Values from experiment

[measured] AlPO4 (P-43n, 295 K): unit cell = a = 9.06 Å, 20.6 Å³ per atom
[measured] GdH3 (P-3c1): unit cell = a = 6.47 Å, c = 6.72 Å, 10.1 Å³ per atom